## CePd2Ge2 (I4/mmm, powder, ThCr2Si2-type tetragonal)
Measured results
unit cell: a = 4.341 Å, c = 10.042 Å

## YbGeIr (Pnma)
Measured results
unit cell: a = 6.711 Å, b = 4.215 Å, c = 7.572 Å, 17.85 Å³ per atom

## H4C5N4O2 (P-1, 100 K)
Measured results
unit cell: 9.55 Å³ per atom

## La0.65Pb0.35MnO3 (R-3c, 295 K)
Measured results
unit cell: a = 5.529 Å, c = 13.401 Å

## H8AuC6N4Cl5 (C2/c, 213 K)
Measured results
unit cell: 14.07 Å³ per atom

## Th3Pd5 (P-62m)
Measured results
unit cell: a = 7.149 Å, c = 3.899 Å, 21.57 Å³ per atom

## H6RhC6IN2O2 (P-1, 180 K)
Measured results
unit cell: 13.98 Å³ per atom

## Te4As2SO2F12 (P21/c)
Measured results
unit cell: 18.50 Å³ per atom

## Sc0.49Al0.51N (Fm-3m)
Measured results
unit cell: a = 4.3 Å

## Ba4As2O (I4/mmm)
Measured results
unit cell: a = 5.125 Å

## Ca2B2O5 (P21/c)
Measured results
unit cell: 12.04 Å³ per atom

## YMn6Sn6 (P6/mmm)
Measured results
unit cell: a = 5.535 Å, c = 9.03 Å